For Zr₄Pd₂O, the band gap is zero. PdMn has a band gap of 0 eV. It is a metal. ScPd₂Sn has a band gap of 0 eV. It is a metal. The band gap of PdSi is 0 eV, as it is metallic. Al₂NpPd₅ has a band gap of 0 eV. It is a metal. Pd₂Sn is a metallic conductor, and has no band gap. Rb₂PdC₂ is known to have a band gap of 2.77 eV. CeAlPd is a metallic conductor, and has no band gap. The band gap in PdSe amounts to 0.2 eV. BiPd is a metal (E_g = 0 eV).